| compound | value [Hf fraction x on the Ti site], experimental |
|---|---|
| TiSe2 (P-3m1): Hf fraction x in Ti1-xHfxSe2 at which the charge-density-wave (superlattice) transition of TiSe2 is completely suppressed; its resistivity anomaly appears only for x below this (measured from 20 to 290 K) | 0.4 |